Experiment gives LiMnO2 (Pmmn, from LiMnO₂ to about Li₀.₅MnO₂, on the first charge, at room temperature, by charging at 45.9 mA/g, on a powder in a composite cathode, for Li) an electrode voltage of 3.65 V.
Experiments find that NaMnO2 (C2/m, from about Na₀.₉₃MnO₂ to about Na₀.₇₀MnO₂, at room temperature, by potentiostatic intermittent titration, on a powder, for Na) has an electrode voltage of 2.63 V.